BaHgGeSe4 has a 2.49 eV band gap.

Ba2NiWO6 has a band gap of approximately 3.2 eV.

The band gap of BaLa2Ti3O10 is approximately 3.33 eV.

BaCuSeF is a semiconductor whose band gap is 3.0 eV.

Ba2YInTe5 (E_g = 1.36 eV) is a semiconductor.

E_g(Ba0.6Sr0.4TiO3) = 3.1 eV.